Table 3. Band gap of some solids
Material	Eg (eV)
Li4CdSn2S7	2.59
KSnAs	0.65